Laboratory data

By experiment, one obtains for Zr0.8Ce0.2SiO4 (I41/amd) a unit cell of a = 6.664 Å, c = 6.02 Å.
By experiment, one obtains for KPuCO5 (P63/mmc) a unit cell of a = 5.09 Å, c = 9.83 Å, 13.78 Å³ per atom.